Values from experiment

formula & method & empty 4f level [eV] \\
\hline
GdSb (Fm-3m, roughly, above the Fermi level, by inverse photoemission) & experiment & 5 \\